Fe2Ge2La is a metal, with no band gap. LaCrGe3 is a metallic conductor, and has no band gap. LaZnAsO exhibits a band gap of approximately 1.5 eV. LaPt is metallic, so its band gap is 0 eV.